Bandgap
- W2Zr: 0 eV
- Be22W: 0 eV
- WS2: 1.35 eV
- MoWS4: 1.4 eV
- Sr2NiWO6: 3.17 eV
- Ba2NiWO6: 3.2 eV